Sr2Ni0.6Zn0.4TeO6 possesses a band gap of 3.8 eV.

Consider titanium(III) oxide chloride, which has a band gap of 1.8 eV.